Band gap
- Cs2TiBr2I4: 1.04 eV
- BiBr: 0.22 eV
- Zn2NBr: 3.28 eV
- CsBr: 7.3 eV